Pd3Ag2S has no band gap: it is a metal. LaAgSb2 is a metal (Eg = 0 eV). For KAg2PS4, Eg = 2.92 eV. AgSb0.3Bi2.7S5 has a 0.6 eV band gap. Ag5Pb2O6 has a band gap of 0 eV. It is a metal. CsAgCl2 is a wide-gap material. Its band gap is approximately 4.17 eV. For AgScO2, the band gap is 3.8 eV. Eg(Li0.6Ag0.4GaS2) = 3.4 eV. Ag3Sn is metallic, so its band gap is 0 eV. Another example is Pb10Ag3Sb11S28, with a band gap of 1.39 eV.